Measured properties

compound & method & value [eV] \\
\hline
TaBiO4 (P-1, powder): Apparent optical gap (absorption edge at 650 nm) of triclinic BiTaO4 powder doped with a nominal 2% Co, down from 3.06 eV undoped. The source gives the 2% both as mol% and as wt%, does not determine the Co site, and attributes the red shift to dopant levels and oxygen vacancies & experiment & 1.91 \\
Cu3N (Pm-3m, film): Arrhenius activation energy of the Hall hole density (holes freeze out on cooling) in p-type Cu3N with about 6e16 holes/cm3 at room temperature, whose acceptors are attributed to Cu vacancies. It is an apparent value for a compensated film, not the acceptor level itself, which the authors' modelling of the same data puts 0.15 to 0.20 eV above the valence band maximum & experiment & 0.188 \\
PbClF (P4/nmm): Migration enthalpy (hopping barrier, not a formation energy) assigned to the F vacancy jumping within the fluoride layer, perpendicular to c, in undoped PbFCl; uncertainty 0.06 eV & experiment & 0.66 \\
InCuSe2 (I-42d, film): Direct band gap of vacuum-deposited CuInSe2 films 60 to 135 nm thick, one value for the whole range; the refractive and absorption indices did not change with thickness over this range & experiment & 1.03 \\
Y3Al5O12 (Ia-3d): Cubic crystal-field splitting 10Dq of the 4d level of dilute Zr3+ on the dodecahedral Y site of YAG, from its optical absorption bands & experiment & 2.02 \\
HfO2 (P21/c, powder): Binding energy of a hole trapped at a dilute Cd2+ acceptor on the Hf site of coarse-grained monoclinic HfO2 (positive means bound; uncertainty 0.2 eV), from a two-state trapping fit to the temperature dependence of the hole-free Cd fraction & experiment & 1.5 \\
Ga2O3 (R-3c, polycrystal, 295 K): Approximate photon energy of the sub-gap d-d absorption band assigned to 6A1(6S) to 4T2g(4D) of octahedral Fe3+ in corundum Ga2O3 with 5 to 20% of the Ga replaced by Fe; an excitation within the ion, which moves to lower energy as Fe is added & experiment & 2.6 \\
C (R-3m, film, 1 layer): Distance of the Dirac point below the Fermi level (positive for n-type; not a band gap) in monolayer graphene on Ir(111) with about 2.5 at.% N, 56% of it graphitic, by XPS of a sample treated the same way; undoped, the Dirac point lies slightly above the Fermi level & experiment & 0.44 \\